Another example is La₂Te₃, with a forbidden gap of around 1.4 eV.

Rh₂Te has no forbidden gap: it is a metal.

The valence and conduction bands of Mn(BiTe₂)₂ are separated by 0.17 eV.

Sr₂NiTeO₆ has a 3.71 eV forbidden gap.

For Cd0.89Mn0.11Te, $E_g$ = 1.75 eV.

For KCu₄S₂Te, the forbidden gap is zero.